Magnesium metasilicate (MgSiO₃) is an insulator whose band gap is 8.8 eV. Erbium chromite and Nd₃WO₆Cl₃ have band gaps of 3.28 and 3.66 eV, respectively. How wide is the band gap in silver bismuthate? It's 0.87 eV. The band gap of NaAu(IO₃)₄ is 2.6 eV. Na₆Si₃S₈O is a wide-gap material with a band gap of 3.57 eV. FeAgO₂ possesses a band gap of approximately 1.82 eV. The accepted value for the band gap of CsHf0.5W1.5O6 is 3.5 eV. Tellurium(VI) oxide (TeO₃) is a wide-gap material. Its band gap is 3.25 eV. K₃GeS₃(OH)(H₂O) is a wide-gap material whose band gap is approximately 3.7 eV.